Measurements on ThS2 (Pnma) yield a melting point of 2180 K. By experiment, one obtains for AuSn (P63/mmc) a melting point of 693 K. By experiment, one obtains for CuAgS (Fm-3m) a melting point of 936 K. Measurements on Mg2Si (Fm-3m) yield a melting point of 1340 K. Measurements on C18H38 (P-1) yield a melting point of 301 K. By experiment, one obtains for Y3Al5O12 (Ia-3d) a melting point of 2210 K. By experiment, one obtains for AgSbS2 (Fm-3m) a melting point of 785 K. Measurements on C26H16O2Se2 (P21/c) yield a melting point of 472 K. By experiment, one obtains for Li5Tl2 (R-3m) a melting point of 721 K. By experiment, one obtains for C5H9NO3S (P1) a melting point of 383 K. Measurements on ScB2 (P6/mmm, roughly) yield a melting point of 2520 K. By experiment, one obtains for Tl2HgGeSe4 (I-42m) a melting point of 764 K. Measurements on LiCl (Fm-3m) yield a melting point of 880 K. Measurements on Rb2S3 (Cmc21) yield a melting point of 483 K. By experiment, one obtains for Nd2O3 (Im-3m) a melting point of 2600 K. By experiment, one obtains for C6H4BrNO (P21/c) a melting point of 350 K. By experiment, one obtains for C12H30I6N2 (C2/m) a melting point of 415 K. By experiment, one obtains for Dy26Ru8In9 (P4/mbm, polycrystal) a melting point of 1320 K. Measurements on RbBr (Fm-3m) yield a melting point of 967 K. Measurements on CuSbS2 (Pnma) yield a melting point of 825 K. By experiment, one obtains for LaMg3 (Fm-3m) a melting point of 1070 K. By experiment, one obtains for ThO2 (Fm-3m) a melting point of 3620 K. By experiment, one obtains for TiCo (Pm-3m, polycrystal) a melting point of 1780 K. Measurements on YS (Fm-3m) yield a melting point of 2330 K.